Table 5. Band gap of some solids
Material	$E_g$ (eV)
RbPb₂Cl₂Br₃	3.62
CsSn₂Br₅	3.3
CsSnBr₂Cl	2.1
RbBr	7.4
Bi₄BrI₃O₄	1.78
Cs2SnI3.18Br2.82	1.52